Magnesium phosphide and Cs4GeP4Se12 have energy gaps of 1.6 and 2.0 eV, respectively.

Consider UFe4P12, which has an energy gap of approximately 0.05 eV.

The accepted value for the energy gap of K2Ce(PO4)2 is 2.46 eV.

Cadmium phosphorus triselenide ($E_g$ = 2.28 eV) is a semiconductor.

For scandium phosphate, the energy gap is 7.2 eV.

$E_g$(GaInP2) = 1.9 eV.

The energy gap of ScV0.6P0.4O4 is 3.2 eV.

Magnesium germanium phosphide (MgGeP2) is characterized by an energy gap of around 2.0 eV.

What is the energy gap of Rb3AuP2Se8? It is around 2.22 eV.